NaLiZnS2
Band gap: 3.41 eV

Zn0.92Cd0.08Se
Band gap: 2.61 eV